Cadmium germanium arsenide (CdGeAs₂)'s band gap is approximately 0.53 eV.

B₁₂As₂ (E_g = 3.47 eV) is a wide-gap material.

Chromium arsenide is a metal, with no band gap.

The band gap of In0.91Ga0.09As is 0.47 eV.

K₃Ta₂AsS₁₁ has a band gap of about 2.21 eV.

Europium iron arsenide (EuFe₂As₂) is a metal, with no band gap.

LaCoAsO is a metal (E_g = 0 eV).

The band gap is 2.91 eV in CsBaAsS₄, against 1.37 eV in Ba2As1.25Bi0.75Se5.

Aluminium arsenide is a semiconductor whose band gap is approximately 2.16 eV.